Forbidden gap
- cobaltous iodate (Co(IO3)2): 3.7 eV
- potassium vanadium trioxide: 3.1 eV
- ScCuCa0.03O2: 3.9 eV
- Ba2In2Si3O10S: 4.64 eV
- Bi2TeO5: 3.21 eV
- copper scandium oxide (CuScO2): 3.5 eV